Bismuth orthogermanate has a band gap of 4.1 eV. GeV4S8 (F-43m) is known to have a band gap of 0.3 eV. The band gap in GeO2 (rutile) amounts to 4.68 eV. How wide is the band gap in La3Ge2S8I? It's 3.1 eV.